For HfS1.2Se0.8, the forbidden gap is 1.66 eV.

What is the forbidden gap of Nb3S4? It has none, as it is a metal.

PbGa2GeS6 is a semiconductor. Its forbidden gap is about 2.37 eV.

What is the forbidden gap of CuIn5S8? It is about 1.3 eV.